What is the band gap of Zn0.83Cd0.17Se? It is 2.49 eV.

LaMgZn2 has no band gap: it is a metal.